| Crystal | $E_g$ (eV) |
|---|---|
| NaSbSe2 | 1.3 |
| FeNiSb6 | 0.16 |
| Ag5SbS4 | 1.6 |
| Sb2Se1.5Te1.5 | 0.09 |